Bandgap
- SrZnGeS4: 3.63 eV
- SrGeO3 (Pm-3m): 2.7 eV
- Sr2GaO3CuSe: 1.86 eV
- strontium monoaluminate: 6.5 eV
- SrZnSiSe4: 1.93 eV
- SrGa2Te4: 0.93 eV
- SrTa2O6 (orthorhombic): 4.4 eV
- Sr2Si5N8: 4.68 eV
- SrPt2: 0 eV
- Sr2ScO3CuSe: 2.95 eV